The forbidden gap of CeAgSb2 is 0 eV, as it is metallic.

The forbidden gap of CeN is 0 eV, as it is metallic.

For ZnCe6Si2S14, the forbidden gap is about 1.8 eV.

CeTmS3 is a semiconductor whose forbidden gap is 1.3 eV.

Ce5Si3 is a metal ($E_g$ = 0 eV).

The forbidden gap of Ce2PdIn8 is 0 eV, as it is metallic.